KUHSO7 (Pbca, 293 K) was studied experimentally, and its unit cell equals a = 8.445 Å, b = 10.806 Å, c = 13.541 Å, 14.04 Å³ per atom.